Values from experiment

compound & method & value [degrees] \\
\hline
BaMg(CO3)2 (R-3m): Approximate tilt of the CO3 groups out of the ab plane in the high-pressure C2/c phase of norsethite (stable above 2.32 GPa at room temperature). In the trigonal phase they lie parallel to that plane & experiment & 16.5 \\
Mn3Ge (P63/mmc, powder): Approximate angle of the Mn moments from the c axis under 1 GPa of hydrostatic pressure (90 degrees is the coplanar triangular antiferromagnet at ambient pressure, 0 is a ferromagnet along c) & experiment & 70 \\
CdS (P63mc, (11-20) face): Relaxation of the clean (11-20) cleavage surface of a bulk wurtzite CdS crystal: angle by which the top-layer Cd-S-Cd and S-Cd-S triplets rotate, with bond lengths conserved, away from the unrelaxed surface (0 degrees) & experiment & 30 \\
SiO2 (P3221): Si-O-Si angle of quartz under a hydrostatic pressure of 61.4 kbar, down from 143.73 degrees at 1 atm & experiment & 134.2 \\
C2H8N2 (P21/c, 296 K): Monoclinic angle beta of 1,2-diaminoethane phase III (a pressure-frozen P21/c polymorph, Z=2, distinct from the ambient-pressure form) under 0.2 GPa at 296 K & experiment & 111.6 \\
LaNbO4 (C2/c): Monoclinic angle of the body-centred I2/a cell, taken as the acute angle, at 3.26 GPa hydrostatic pressure; it is 85.917 degrees at room pressure, so pressure moves it further from 90 degrees & experiment & 85.2 \\
Sb2Te (P-3m1, powder): Cell angle beta of Sb2Te-type Sb70Te30 with 7.5 at.% Sn, up from 90 degrees without Sn, as the dopant slightly shears the trigonal cell (refined in C2/m) & experiment & 90.14 \\
LaNiO3 (R-3c, powder, 300 K): Average (Ni,Co)-O-(Ni,Co) bond angle at room temperature with 50% of the Ni replaced by Co, down from 165.70 degrees in undoped LaNiO3 & experiment & 163.55 \\
Ba2BiSbO6 (R-3, powder, 295 K): Rhombohedral angle of the primitive R-3 cell at room temperature with half of the Ba replaced by Sr (BaSrBiSbO6); it falls from 60.202 degrees in undoped Ba2BiSbO6 (60 degrees is a cubic metric) & experiment & 60.045 \\
SiO2 (P3221): Si-O-Si bond angle of alpha-quartz under 61.4 kbar of hydrostatic compression; it closes from 143.73 degrees at 1 atm & experiment & 134.2 \\
LaScO3 (Pnma, powder, 295 K): ScO6 octahedral tilt angle, (180° - mean Sc-O-Sc angle)/2, with 80% of the La replaced by Y (up from 15.5° in LaScO3) & experiment & 19.6 \\
Ag2Te (P21/c, powder): Monoclinic angle beta of the P21/c cell under 1.2 GPa of hydrostatic compression & experiment & 123.79 \\